Cd0.9Zn0.1Te is a semiconductor with a gap of around 1.57 eV.

How wide is the gap in Mn(BiTe2)2? It's about 0.17 eV.

How wide is the gap in CuTe2Cl? It's 1.2 eV.

Europium monotelluride has a gap of approximately 2.0 eV.